Going from Mn2V2O7 to MnPS3, the band gap rises from 1.75 eV to 3.0 eV. Ni2MnGa is a metal (Eg = 0 eV). Cs4MnSb2Cl12 is a semiconductor. Its band gap is 2.98 eV. MnPSe3 is known to have a band gap of 2.27 eV. MnC2(SN)2 is a wide-gap material. Its band gap is 4.2 eV.